formula, source, value [K]
"CoGeO3 (C2/c, powder): Curie-Weiss temperature of monoclinic CoGeO3 powder, from the paramagnetic susceptibility (positive means net ferromagnetic coupling; the crystal itself orders antiferromagnetically and is strongly anisotropic)", lab-measured, 6.46
"BaGa2 (P6/mmm): Ordering temperature of the buckling of the Ga/Ge honeycomb layers in BaGaGe (BaGa2 with half of the Ga replaced by Ge): on cooling, a second-order transition from the AlB2-type P6/mmm phase with randomly buckled layers to the coherently buckled CaIn2-type P6_3/mmc phase with doubled c", lab-measured, 253
Ta2NiO6 (P42/mnm): Exchange constant J/kB between neighbouring Ni spins (S = 1) along the <110> Ni-O-O-Ni chains of NiTa2O6; negative means antiparallel spins are lower in energy, lab-measured, -19.41
"Mn3NiN (Pm-3m, film): Approximate total change of the Néel temperature (non-collinear antiferromagnetic order) across biaxial (001) in-plane strains from -0.25% to +0.25%. It is linear in strain: T_N is lower under in-plane compression (c stretched along [001]) and higher under in-plane tension (c shortened). Epitaxial biaxial strain, not uniaxial stress", lab-measured, 60
"VO2 (P42/mnm, polycrystal): Temperature of the metal-insulator transition on heating, from the V-V dimerised monoclinic M1 phase to rutile, in undoped VO2 (the 0% Ti reference of the Ti series)", lab-measured, 342
"MnCo2Si (Fm-3m, polycrystal): Ferromagnetic Curie temperature of MnCo2Si with half of the Co atoms replaced at random by Ru (MnCoRuSi, L21 structure)", lab-measured, 780
"KNO3 (R3m, film): Upper temperature limit of ferroelectric order (phase III, R3m) in thin KNO3 films of unstated thickness: 403 K, 5 K above the bulk Curie temperature of 398 K", lab-measured, 403
"BiI (C2/m): Temperature of the first-order stacking-order transition on cooling, from beta-Bi4I4 (C2/m, single-layer stacking, stable above) to alpha-Bi4I4 (C2/m, double-layer stacking, stable below); the reverse occurs at about 303 K on heating", lab-measured, 297
"Mn2As (P4/nmm): Néel temperature of Mn2As, below which it is a collinear antiferromagnet (ferrimagnetic Mn(II)-Mn(I)-Mn(II) three-layer sets alternating in sign along c, doubling the cell) and above which it is paramagnetic", lab-measured, 573
"Cr (Im-3m): Néel temperature (antiferromagnetic spin-density-wave order) of Cr with 9.35 at.% Mo, lower than in pure Cr, from the resistivity anomaly", lab-measured, 197
"CrAgSe2 (R3m, powder): Fall in the Ag-site order-disorder (superionic, R3m to R-3m) transition temperature of AgCrSe2 when 3% of the Ag is replaced by Cu (the solubility limit), from 479 K in the undoped compound; approximate, positive means the transition is lower with Cu", lab-measured, 10
"Co (P63/mmc): Approximate temperature of the martensitic change from hcp to double hcp stacking on heating, in Co with 0.85 at.% Fe (the double hcp phase turns fcc at about 690 K)", lab-measured, 590